Measured properties

Task: give the experimental result for Na2Ca2(CO3)3 (Amm2, at 589 nm, least principal value, 298 K).
Answer: refractive index 1.5

Task: give the experimental result for Tl2MgS2O14H12 (P21/c, powder, at 589 nm, middle principal value).
Answer: refractive index 1.6

Task: give the experimental result for MgMoO4 (C2/m, powder, at 589 nm, greatest principal value).
Answer: refractive index 1.8

Q: What refractive index has been measured for Tl3AsSe3 (R3m, at 5260 nm, along c)?
A: 3.1.

Q: What refractive index has been measured for KBrO3 (R3m, powder, at 589 nm, in the basal plane)?
A: 1.7.

Task: give the experimental result for AlH2PbO2F3 (P-1, at 589 nm, greatest principal value).
Answer: refractive index 1.7

Task: give the experimental result for HgS (P3221, at 598.5 nm, along c).
Answer: refractive index 3.3

Task: give the experimental result for K2ZnS2O14H12 (P21/c, powder, at 589 nm, middle principal value).
Answer: refractive index 1.5

Task: give the experimental result for K2SO4 (Pnma, at 632.8 nm, least principal value).
Answer: refractive index 1.5

Q: What refractive index has been measured for KNO3 (Pnma, powder, at 589 nm, middle principal value)?
A: 1.5.

Q: What refractive index has been measured for SiO2 (P42/mnm, at 589 nm, in the basal plane)?
A: 1.8.

Task: give the experimental result for SmScO3 (Pnma, film, at 400 nm).
Answer: refractive index 2.1

Q: What refractive index has been measured for CsAlS2O20H24 (Pa-3, powder, at 589 nm)?
A: 1.5.

Task: give the experimental result for CaMnSiO4 (Pnma, at 589 nm, greatest principal value).
Answer: refractive index 1.7

Task: give the experimental result for Al0.452Ga0.548As (F-43m, at 1300 nm, zinc blende, 293 K).
Answer: refractive index 3.2

Q: What refractive index has been measured for Be2BH3O5 (P3c1, at 589 nm, along c)?
A: 1.5.

Q: What refractive index has been measured for SrMoO4 (I41/a, at 1800 nm, in the basal plane)?
A: 1.9.

Q: What refractive index has been measured for TlCl (Pm-3m, at 750 nm)?
A: 2.2.

Q: What refractive index has been measured for Be2SiO4 (R-3, at 589 nm, along c)?
A: 1.7.

Q: What refractive index has been measured for Ge (Fd-3m, at 5500 nm, 295 K)?
A: 4.

Q: What refractive index has been measured for FeSiO3 (Pbca, at 589 nm, least principal value)?
A: 1.8.